For Te₂P₂O₉, the band gap is approximately 4.3 eV.

Cd0.2945Hg0.7055Te has a 0.22 eV band gap.

How wide is the band gap in Rb₂TeBr₆? It's 2.19 eV.

Eg(RuSb₂Te) = 1.2 eV.